Reported measurements

compound, source, linear thermal expansion coefficient [10⁻⁶/K]
"Al2TiO5 (Cmcm, pseudobrookite, (Cmcm setting, along b, 293 to 873 K)", lab-measured, 11
"ThSiO4 (I41/amd, along c, 298 to 1173 K)", lab-measured, 5.1
"Al2SiO5 (P-1, powder, along a, 295 to 1473 K)", lab-measured, 7.5
"BaBPO5 (P3121, along c, 323 to 573 K)", lab-measured, 7.82
"KBF4 (Pnma, powder, along b, 293 to 548 K)", lab-measured, 67.2
"InN (P63mc, in the basal plane, 295 K)", lab-measured, 3.8
"CrB2 (P6/mmm, in the basal plane, 300 to 1073 K)", lab-measured, 9.66